Sr(ZnN)₂'s band gap is 1.6 eV. Zn₂NCl has a 3.21 eV band gap. The accepted value for the band gap of ZnSnSb₂ is 0.4 eV. ZnRh₂O₄ is a semiconductor. Its band gap is about 2.2 eV. Zn₂In₂S₅ has a 2.62 eV band gap. What is the band gap of SrZn₂P₂? It is 1.7 eV.